Some typical values of the band-gap energy are 1.68 eV for Ag2PbGeS4, 1.17 eV for Hg2GeSe4, 0.71 eV for Mg2Ge0.8Si0.2, 4.68 eV for zinc orthogermanate, 0 eV for EuNiGe3 and 0 eV for UCo2Ge2.